Experimental results

Mo4O11.2F0.8 (Cmcm, powder, orthorhombic MoO2.8F0.2, Cmcm setting) by measurement -> unit cell a = 3.887 Å, b = 14.06 Å, c = 3.717 Å
LaPt3Si (P4mm, tetragonal CePt3B-type) by measurement -> unit cell a = 4.115 Å, c = 5.438 Å
LiCdBO3 (P-6) by measurement -> unit cell a = 8.309 Å, c = 3.259 Å, 10.83 Å³ per atom
Ir2SnSe5 (P21/m, powder, layered distorted beta-MnO2 (pyrolusite) type, 300 K) by measurement -> unit cell a = 7.658 Å, b = 7.51 Å, c = 12.497 Å
CaSnP6H12O12 (R-3, 100 K) by measurement -> unit cell a = 11.862 Å, c = 9.867 Å, 12.52 Å³ per atom
K3B6ClO10 (R3m, 293 K) by measurement -> unit cell a = 10.062 Å, c = 8.836 Å, 12.91 Å³ per atom
CuInTe2 (I-42d) by measurement -> unit cell a = 6.179 Å, c = 12.36 Å
CdSnAs2 (I-42d) by measurement -> unit cell a = 6.09 Å, c = 11.94 Å
TbCr3(BO3)4 (R32, powder, 295 K) by measurement -> unit cell a = 9.469 Å, c = 7.496 Å
Na3NbHO2F7 (Pbcn) by measurement -> unit cell a = 6.703 Å, b = 14.982 Å, c = 14.092 Å, 12.64 Å³ per atom
VNbTaMo (Im-3m) by measurement -> unit cell a = 3.2 Å
H3CSO4F3 (P21/c) by measurement -> unit cell 11.89 Å³ per atom
HgCl (I4/mmm) by measurement -> unit cell a = 4.464 Å, c = 10.9 Å, 27.15 Å³ per atom
Gd3Co2.2Si1.8 (Cmcm) by measurement -> unit cell a = 4.123 Å, b = 10.308 Å, c = 12.793 Å
Ba2Mn3P2O2 (I4/mmm) by measurement -> unit cell a = 4.203 Å
Zr2Pd2In (P42/mnm, powder) by measurement -> unit cell a = 7.46 Å
CeNiC2 (Amm2, powder, orthorhombic CeNiC2-type, Amm2 setting, 300 K) by measurement -> unit cell a = 3.875 Å, b = 4.548 Å, c = 6.16 Å
C18H19 (P-1, 133 K) by measurement -> unit cell 8.83 Å³ per atom
Li2In2GeS6 (Cc, 296 K) by measurement -> unit cell 22.29 Å³ per atom
KFeS2O8 (C2/m) by measurement -> unit cell 13.72 Å³ per atom
Sr2MgReO6 (I4/mmm) by measurement -> unit cell a = 5.571 Å, c = 7.924 Å, 12.30 Å³ per atom
Cu0.68Ga0.64Ge0.35S2 (I-42d) by measurement -> unit cell c = 10.173 Å
C7H12N3Rb (P-1, 150 K) by measurement -> unit cell 9.30 Å³ per atom
RbVCl3 (P63/mmc) by measurement -> unit cell a = 7.051 Å, c = 5.985 Å, 25.77 Å³ per atom
Ca3CuIrO6 (C2/c) by measurement -> unit cell 12.33 Å³ per atom
Sb0.95Bi0.05SI (Pnma, 300 K) by measurement -> unit cell a = 8.533 Å, b = 4.101 Å, c = 10.163 Å
ThC (Fm-3m) by measurement -> unit cell a = 5.344 Å
K2MnV2O7 (P-421m) by measurement -> unit cell a = 8.609 Å, c = 5.537 Å
CH5O4N3 (P21/c) by measurement -> unit cell 9.33 Å³ per atom
VSbRu (F-43m) by measurement -> unit cell a = 6.065 Å
BaMg2Sb2 (P-3m1) by measurement -> unit cell a = 4.77 Å, c = 8.1 Å
ZrB12 (Fm-3m) by measurement -> unit cell a = 7.408 Å